- ZnO (Fm-3m, powder): unit cell (measured) a = 4.28 Å
- LaInO3 (Pnma, 295 K): unit cell (measured) a = 5.938 Å, b = 8.214 Å, c = 5.723 Å
- PbO (Pbcm, powder, orthorhombic beta, Pbcm setting, 295 K): unit cell (measured) a = 5.893 Å, b = 5.49 Å, c = 4.753 Å
- KCuO (I4/m): unit cell (measured) a = 9.32 Å, c = 5.46 Å, 19.76 Å³ per atom
- YNiAl (P-62m, polycrystal): unit cell (measured) a = 7.036 Å, c = 3.839 Å
- Zn2Te3O8 (C2/c, powder): unit cell (measured) c = 11.776 Å
- AgC2O2N6H3 (P21/c, 100 K): unit cell (measured) 10.10 Å³ per atom
- Na2B5H5O12 (P-1): unit cell (measured) 10.10 Å³ per atom
- Ta2Tl4S11 (P-1): unit cell (measured) 25.74 Å³ per atom
- Nb0.1Ta0.9Se2 (P63/mmc): unit cell (measured) a = 3.436 Å, c = 12.74 Å
- ScB12 (I4/mmm, powder): unit cell (measured) a = 5.232 Å, c = 7.361 Å
- NaAlH4 (I41/a): unit cell (measured) a = 5.021 Å, c = 11.346 Å, 11.92 Å³ per atom